For Nb2Se3, the forbidden gap is zero. For Pb3Se2Br2, the forbidden gap is around 1.48 eV. The accepted value for the forbidden gap of SnS1.74Se0.26 is 1.92 eV. GaS0.37Se0.63 has a wider forbidden gap (2.24 eV) than Ga0.2In1.8Se3 (1.98 eV). The conduction band of Cu2.95SbSe4 lies 0.29 eV above its valence band.